[lab-measured] AgFe2Mo3O12 (P-1, triclinic, alpha-NaFe2(MoO4)3 type, 300 K): unit cell = a = 6.932 Å, b = 6.927 Å, c = 10.973 Å